yttrium monosulphide (YS)
Energy gap: 0 eV

Bi2YO4Cl
Energy gap: 2.5 eV